| Compound | Band gap (eV) |
|---|---|
| BaOs4P12 | 0 |
| LuPO4 | 8.27 |
| RuPAs | 0.8 |
| GaPO4 | 7.1 |
| MnP4 (C2/c) | 0.28 |
| Cs3AuP2Se8 | 2.24 |
| CdGeP2 | 1.8 |
| Pb3P2S8 | 2.4 |
| CuP2 | 1.55 |
| NaMnPO4 | 5.18 |